Measured properties

By experiment, one obtains for Zr2.86N3.52O0.48 (I-43d, soft X-ray absorption and emission spectroscopy) a band gap of 1.75 eV.
Measurements on Al0.79Ga0.21As (F-43m, photoluminescence, 2 K) yield a band gap of 2.13 eV.
By experiment, one obtains for TiS2 (P-3m1, give or take 0.1, an indirect gap, at an unstated temperature, by angle-resolved photoemission, on a nearly stoichiometric sample) a band gap of 0.3 eV.
By experiment, one obtains for Ag5SbS4 (Cmc21, powder, stephanite, diffuse reflectance spectroscopy) a band gap of 1.62 eV.
Measurements on BaSrZnWO6 (Fm-3m, powder, diffuse reflectance, 295 K) yield a band gap of 3.5 eV.
By experiment, one obtains for ThO2 (Fm-3m, fluorite) a band gap of 6.0 eV.
Measurements on TiS3 (P21/m, nanostructure, 15 nm, photocurrent spectroscopy, 77 K) yield a band gap of 0.96 eV.
Measurements on Li2CdGeS4 (Pmn21, powder, diffuse reflectance) yield a band gap of 3.05 eV.
Measurements on ZrO2 (P42/nmc, nanostructure, UV-vis absorption) yield a band gap of 5.5 eV.
By experiment, one obtains for LuVO4 (I41/amd, normal-incidence reflectance maximum) a band gap of 3.79 eV.
Measurements on GaTe (C2/m, micro-photoluminescence) yield a band gap of 1.65 eV.
By experiment, one obtains for Sr3Sc2Cu2Se2O5 (I4/mmm) a band gap of 2.9 eV.
Measurements on Ga2O3 (C2/m, nanostructure, beta, monoclinic, diffuse reflectance) yield a band gap of 4.82 eV.
Measurements on GeS0.41Se0.59 (Pnma, diffuse reflectance) yield a band gap of 1.37 eV.
By experiment, one obtains for BaTiO3 (P4mm, powder, diffuse reflectance) a band gap of 3.1 eV.
By experiment, one obtains for LaSF (P4/nmm, optical absorption edge) a band gap of 2.8 eV.
Measurements on ZnGeN2 (Pna21, powder, beta-NaFeO2-type orthorhombic, UV-vis diffuse reflectance) yield a band gap of 3.4 eV.
By experiment, one obtains for SnSe0.87S0.1I0.03 (Pnma, orthorhombic layered solid solution, diffuse reflectance, 300 K) a band gap of 0.93 eV.
By experiment, one obtains for ZnP2 (P41212, indirect absorption edge, 4.2 K) a band gap of 2.22 eV.
Measurements on Te (P3221, optical absorption edge) yield a band gap of 0.3 eV.
Measurements on Zn(InS2)2 (P63mc, nanostructure, UV-vis diffuse reflectance) yield a band gap of 2.43 eV.
Measurements on LiIO3 (P63, experimental indirect gap at room temperature) yield a band gap of 4.43 eV.
Measurements on Ge0.94Sn0.06 (Fd-3m, film, photovoltage spectroscopy, 82 K) yield a band gap of 0.57 eV.
Measurements on Na0.0389Ti0.9611O2 (I41/amd, nanostructure, UV-visible absorption) yield a band gap of 3.32 eV.